The conduction band of Cs2SnCl4.86Br1.14 lies around 4.03 eV above its valence band.

Cu6PS5Cl (E_g = 2.22 eV) is a semiconductor.

CsPb2Cl3.57Br1.43 is a wide-gap material. Its bandgap is around 4.1 eV.

The bandgap of CuHgSCl is 1.52 eV.